| Crystal | E_g (eV) |
|---|---|
| Rb2Cr3As3 | 0 |
| FeAs2 | 0.2 |
| SrPd2As2 | 0 |
| SrNi2As2 | 0 |
| In0.99Ga0.01As | 0.41 |
| BAs | 1.82 |
| LaZnAsO | 1.5 |
| Li0.2Na0.8AsSe2 | 1.57 |
| Na0.35K0.65AsSe2 | 2.01 |
| Ca2CdAs2 | 1.0 |